For Zn0.33Cd0.67Se, the band gap is 1.99 eV. Eg(K₂CdSnS₄) = 2.2 eV. Ba₂Cd(BO₂)₆ has a band gap of approximately 4.59 eV. It takes 1.87 eV to lift an electron across the band gap of Cd₂P₃Cl.